| Material | Band-gap energy (eV) |
|---|---|
| Al8Fe4Np | 0 |
| NpN | 0 |
| Cu2WO4 | 1.97 |
| Ho4O4Se3 | 1.34 |
| DyV2BiO8 | 2.66 |
| KCdCO3F | 5.11 |
| RbWTaO6 | 3.8 |
| ScPO4 | 7.2 |
| BiSbYO4Cl | 2.35 |
| Cr2O3 | 3.4 |